Measured properties

- Fe3Al (Fm-3m): elastic constant C11 (lab-measured) 179 GPa
- Fe0.311Ni0.689 (Fm-3m): elastic constant C11 (lab-measured) 233 GPa
- KP(HO2)2 (I-42d, 295 K): elastic constant C11 (lab-measured) 71 GPa
- MoSe2 (P63/mmc): elastic constant C11 (lab-measured) 191 GPa
- SmS (Fm-3m): elastic constant C11 (lab-measured) 122 GPa
- BaTiO3 (P4mm): elastic constant C11 (lab-measured) 222 GPa
- CaFe(SiO3)2 (C2/c, 293 K): elastic constant C11 (lab-measured) 222 GPa
- NaF (Fm-3m, 300 K): elastic constant C11 (lab-measured) 93 GPa